Mg2Ge0.4Si0.6
Gap: 0.75 eV

CaSi2
Gap: 0 eV

TiSi
Gap: 0 eV

Zr5Si3
Gap: 0 eV